AgInSnSe4 exhibits a band gap of 0.94 eV.

SnTe(PbSe)4 is a narrow-gap material. Its band gap is 0.14 eV.